Experimental results

compound	unit cell (lab-measured)
NH6ZnC6PO6 (P21/m, 293 K)	10.3 Å³ per atom
GdRu2Si2 (I4/mmm, powder, tetragonal ThCr2Si2-type, 300 K)	a = 4.17 Å, c = 9.61 Å
Fe1.8054Ti0.1946O3 (R-3c)	a = 5.04 Å, c = 13.8 Å
CdNi3C (Pm-3m, powder)	a = 3.84 Å